NdVO₄ (zircon)
Energy gap: 3.72 eV

Pb₂VO₂(SeO₃)₂Cl
Energy gap: 2.41 eV

V₆O₁₃
Energy gap: 0.12 eV

V₅Si₃
Energy gap: 0 eV

V₃Sn
Energy gap: 0 eV

Ca₅Mg₄(VO₄)₆
Energy gap: 2.59 eV

YbVO₄
Energy gap: 3.79 eV

V₃Pd
Energy gap: 0 eV

TmVO₄
Energy gap: 3.7 eV

V₄O₇
Energy gap: 0.15 eV